Consider GaTe, which has a band gap of 1.66 eV. The band gap in Ga₂SeTe₂ amounts to 1.27 eV. EuGa₂Te₄ ($E_g$ = 1.1 eV) is a semiconductor. NdGa₂ is a metal, with no band gap. LiGaS₂ has a wider band gap (4.15 eV) than Li0.8Zn0.2Ge1.8Ga0.2N3 (3.54 eV). The band gap of Mn₃Ga is 0 eV, as it is metallic. Ga0.999Eu0.001N has a 3.39 eV band gap. The band gap of GaV is 0 eV, as it is metallic. The accepted value for the band gap of LiGaSe₂ is approximately 3.57 eV.